Experimental results

As measured, MgGeO3 (R-3, powder, 298 K) is found to have a unit cell of a = 4.94 Å, c = 13.74 Å.
AgVO3 (Cm) was studied experimentally, and its unit cell equals a = 18.11 Å, b = 3.58 Å, c = 8.04 Å.
As measured, Cs2U2S3O16 (P-421m, 150 K) is found to have a unit cell of a = 9.62 Å, c = 8.11 Å, 16.3 Å³ per atom.
Ba1.6Sr0.4SnO4 (I4/mmm, 295 K) was studied experimentally, and its unit cell equals a = 4.12 Å, c = 13.18 Å.
Nd4Mn2Cd0.92Ge2.22Si1.78 (C2/m, 296 K) was studied experimentally, and its unit cell equals a = 16.22 Å, b = 4.3 Å, c = 7.3 Å.
TbTiSi (P4/nmm, powder) was studied experimentally, and its unit cell equals a = 4.04 Å.
GdCo3B2 (P6/mmm) was studied experimentally, and its unit cell equals a = 5.06 Å, c = 3.02 Å.
As measured, C3H6N10O2 (Pc, 153 K) is found to have a unit cell of a = 3.57 Å, b = 9.5 Å, c = 12.89 Å.
As measured, KNiAsO4 (R-3, powder) is found to have a unit cell of a = 4.99 Å, c = 28.62 Å.
As measured, SnP3 (R-3m) is found to have a unit cell of a = 7.38 Å, c = 10.51 Å, 20.7 Å³ per atom.
C6H6CuNO5 (P-1, 293 K) was studied experimentally, and its unit cell equals 9.5 Å³ per atom.
CsMo3O9 (C2/m) was studied experimentally, and its unit cell equals 15.1 Å³ per atom.
EuRh2As2 (I4/mmm) was studied experimentally, and its unit cell equals a = 4.07 Å, c = 11.32 Å.
CaAu2F12 (P-4m2) was studied experimentally, and its unit cell equals a = 5.02 Å, c = 8.43 Å, 14.2 Å³ per atom.
As measured, LiSi (I41/a, 293 K) is found to have a unit cell of a = 9.35 Å, c = 5.74 Å, 15.7 Å³ per atom.
As measured, Sr5Nb5O16 (Pmn21) is found to have a unit cell of a = 3.99 Å, b = 32.48 Å, c = 5.68 Å, 14.2 Å³ per atom.